Values from experiment

Experiments find that NaSbS2 (C2/c, film, Hall, 295 K) has an electron mobility of 22 cm²/(V s).
Experiment gives Bi2SeO2 (I4/mmm, 8.5e+16 carriers per cm³, in the basal plane, Hall, 300 K) an electron mobility of 420 cm²/(V s).